Experimental results

| composition | value [K], experimental |
|---|---|
| Rh (Fm-3m): Melting temperature of fcc Rh under a pressure of 97 +/- 5 GPa (onset of liquid diffuse scattering, +/-500 K; still solid at 4250 K), up from 2236 K at ambient pressure | 4700 |
| InSb (F-43m, film): Ferromagnetic Curie temperature of InSb with 8% of the In replaced by Fe | 150 |
| Sc(Fe3Ge2)2 (R-3m, polycrystal): Néel temperature of ScFe6Ge4 (approximate), from the susceptibility maximum; antiferromagnetic order, proposed to be ferromagnetic kagome bilayers coupled antiparallel to one another | 650 |
| CrB2 (P6/mmm): Antiferromagnetic Neel temperature of CrB2 grown from stoichiometric feed (nominal B/Cr = 2.00, end of ingot, residual resistivity ratio 28.3), a reference for crystals grown boron-poor or boron-rich; actual defect content not measured | 88.6 |
| BaCo2(AsO4)2 (R-3): Néel temperature (long-range antiferromagnetic order) with all As replaced by P (x = 1, the isostructural end member BaCo2(PO4)2), in single crystals | 3.4 |
| Mn3Sn (P63/mmc, polycrystal): Curie temperature (ferromagnetic to paramagnetic) of Mn1.7Fe1.3Sn, with 43.3% of the Mn replaced by Fe | 371 |
| Ca(FeAs)2 (I4/mmm): Temperature of the coupled antiferromagnetic ordering and tetragonal-orthorhombic transition in Ca(Fe1-xNix)2As2 with x = 0.023 (2.3% of Fe replaced by Ni), annealed at 400 degC; 166 K when undoped, and fully suppressed at higher Ni content | 55 |
| Zn(FeO2)2 (Fd-3m): Approximate Curie-Weiss temperature of ZnFe2O4 (negative means net antiferromagnetic exchange between Fe spins) | -25 |
| NbB2 (P6/mmm, polycrystal): Superconducting transition temperature (onset) of NbB2 with a nominal 9% of the Nb replaced by Ni, up from below 1.3 K in undoped NbB2 | 6 |
| NaCN (Pmmn, powder): Ferroelastic ordering temperature of the CN axes (cubic to Immm, above the Pmmn ground state) with 2% of the Na in NaCN replaced by K (288 K in pure NaCN) | 261 |
| Cr4InCuSe8 (F-43m, powder): Spin-glass-like freezing temperature of the Cr spins in CuInCr4Se8 (about 15 K, frequency dependent); neutron diffraction finds no long-range magnetic order down to 0.25 K | 15 |
| Ni (Fm-3m): Curie temperature of pure fcc nickel: ferromagnetic (parallel spins) below it, paramagnetic above; stated as approximate | 631 |